The band gap is 3.95 eV in La3Ga5.5Nb0.5O14, against 1.82 eV in TiSnO₃.